| compound | electron mass [m_e], experimental |
|---|---|
| Bi2Se3 (R-3m, rhombohedral layered (tetradymite), in the basal plane) | 0.105 |